Going from Ca₅Bi₂(NH)₂ to bismuth oxyfluoride, the band gap rises from 0.94 eV to 3.6 eV. The accepted value for the band gap of Bi0.6Sb1.4Te3 is about 0.18 eV. Cs3Bi1.6Sb0.4Br9 is characterized by a band gap of around 2.52 eV.